The gap is 0.77 eV for Co2Ge3Te3, 0 eV for titanium ditelluride (TiTe2), 2.1 eV for MnCdTe2, 0.2 eV for Pb0.8Sn0.2Te, 0.18 eV for tin monotelluride, 1.2 eV for CuTe2Br, 0.77 eV for AuIn5Te8, 0.6 eV for AgTlTe2, 1.45 eV for ThTeO and 1.95 eV for RbCuTeS3.